GeTe (R3m, film, rhombohedral (distorted rocksalt)) by measurement -> highest zone-centre phonon 122 cm⁻¹
NaAlH4 (I41/a) by measurement -> highest zone-centre phonon 1762 cm⁻¹
ZnGa2Se4 (I-4) by measurement -> highest zone-centre phonon 259 cm⁻¹
BH2N (P43212, 105 K) by measurement -> highest zone-centre phonon 3442 cm⁻¹